Rb₂Cd(SeO₃)₂ exhibits a bandgap of 4.75 eV.

For Lu0.5Er0.5VO4, $E_g$ = 3.68 eV.

With a bandgap of about 3.5 eV, CsLi0.2W1.8O6 is a wide-gap material.

Tetrapotassium hexaniobate ($E_g$ = 3.3 eV) is a wide-gap material.